SmZnAsO
Forbidden gap: 1.9 eV

YVO3
Forbidden gap: 1.7 eV

La2Sn2O7
Forbidden gap: 4.5 eV

Gd3Ga5O12
Forbidden gap: 5.7 eV

CaO
Forbidden gap: 7.0 eV

Cu2OSeO3
Forbidden gap: 2.5 eV

Ba2YNbO6
Forbidden gap: 3.8 eV

LaOBr
Forbidden gap: 5.35 eV

KZn2BO3Br2
Forbidden gap: 5.93 eV

Rh2O3 (I)
Forbidden gap: 1.4 eV